- KNbO3 (Amm2): elastic constant C23 (experimental) 68 GPa